Ba₂TeO's bandgap is around 2.93 eV.

ThO₂ exhibits a bandgap of 5.75 eV.